Measured properties

Q: What resistivity has been measured for Ti2AlC0.5N0.5 (P63/mmc, 300 K)?
A: 36 μΩ cm.

Q: What resistivity has been measured for RbTh2Mn4P4N2 (I4/mmm, polycrystal, 295 K)?
A: 2200 μΩ cm.

Task: give the experimental result for Sm(FeGe)2 (I4/mmm, in the basal plane, 295 K).
Answer: resistivity 250 μΩ cm

Q: What resistivity has been measured for Re0.25W0.75O3 (Pm-3m, 298 K)?
A: 3400 μΩ cm.

Q: What resistivity has been measured for Al(FeB)2 (Cmmm, polycrystal, 295 K)?
A: 230 μΩ cm.

Task: give the experimental result for Lu(FeGe)2 (I4/mmm, in the basal plane, 295 K).
Answer: resistivity 200 μΩ cm

Q: What resistivity has been measured for Ti2AlN (P63/mmc, 295 K)?
A: 39 μΩ cm.

Q: What resistivity has been measured for BaCo2As2 (I4/mmm, in the basal plane, 295 K)?
A: 70 μΩ cm.

Task: give the experimental result for BaCo2Al9 (P6/mmm, hexagonal BaFe2Al9 type, along c, 300 K).
Answer: resistivity 16 μΩ cm

Q: What resistivity has been measured for Tb (P63/mmc, polycrystal, 295 K)?
A: 115 μΩ cm.

Q: What resistivity has been measured for LaPtSi (I41md, polycrystal, 300 K)?
A: 230 μΩ cm.

Q: What resistivity has been measured for Tl(NiSe)2 (I4/mmm, along c, 300 K)?
A: 108.1 μΩ cm.